Bi4O5I2
Band gap: 2.18 eV

CsGeI3
Band gap: 1.6 eV

Ag5IO6
Band gap: 1.4 eV

CsI
Band gap: 6.2 eV

Ge38Sb8I8
Band gap: 1.16 eV

CrI3
Band gap: 1.2 eV

HgI2 (tetragonal)
Band gap: 2.13 eV

Rb2PtI6
Band gap: 1.33 eV

NbI5
Band gap: 1.0 eV

CsAu(IO3)4
Band gap: 2.6 eV